PbTa₂V₂O₁₁
Bandgap: 2.24 eV

TlPbI₃
Bandgap: 2.3 eV

CsPbBr2.7Cl0.3
Bandgap: 2.36 eV

PbO₂
Bandgap: 1.7 eV